The band gap is 0 eV for CeIrIn5, 3.05 eV for CeClO, 0 eV for CeAlPd, 0.6 eV for CeSbSe2O, 2.0 eV for CsCuCe2S6 and 0 eV for CeMo2Si2C.